Lu(FeGe)2
Gap: 0 eV

CuGe2P3
Gap: 0.9 eV